CdCNi3 is a metallic conductor, and has no energy gap. Take the energy gap of Cd3In2Te6 to be 1.16 eV. The accepted value for the energy gap of SrCdGeS4 is 2.6 eV. It takes 1.43 eV to lift an electron across the energy gap of Cd5Te4Se. The energy gap is 2.79 eV in K2Au4CdS4, against 0.53 eV in cadmium germanium arsenide (CdGeAs2). For copper cadmium germanium selenide, the energy gap is 1.2 eV. For Cd(SbO3)2, the energy gap is about 3.48 eV. For tricadmium diphosphide, E_g = 0.55 eV. Cadmium difluoride is an insulator whose energy gap is approximately 8.0 eV.